Some typical values of the forbidden gap are 0 eV for Ba₂N, 0.7 eV for Ba₈Al₂IrO₁₄, 0 eV for BaRu₄Sb₁₂ and 1.3 eV for BaSi₂.